| Material | Band gap (eV) |
|---|---|
| In1.6Ga0.4HgSe4 | 1.69 |
| Sr₂InSbO₆ | 4.2 |
| InRh₂U₂ | 0 |
| LiIn(IO₃)₄ | 4.27 |